Measured properties

[experimental] Co (P63/mmc): Young's modulus = 203 GPa
[experimental] Si2N2O (Cmc21, polycrystal, 100% dense): Young's modulus = 216 GPa
[experimental] YS (Fm-3m): Young's modulus = 126 GPa
[experimental] Cr3Si (Pm-3n): Young's modulus = 351 GPa
[experimental] Pt0.909Rh0.091 (Fm-3m): Young's modulus = 172 GPa
[experimental] VC (Fm-3m): Young's modulus = 418 GPa
[experimental] Mo2BC (Cmcm, film): Young's modulus = 460 GPa
[experimental] Dy (P63/mmc): Young's modulus = 61 GPa
[experimental] La (P63/mmc, 4-layer polytype): Young's modulus = 37 GPa
[experimental] Ti2AlN (P63/mmc, polycrystal): Young's modulus = 285 GPa
[experimental] Nb2AlC (P63/mmc, polycrystal): Young's modulus = 286 GPa
[experimental] Ag (Fm-3m, 293 K): Young's modulus = 82 GPa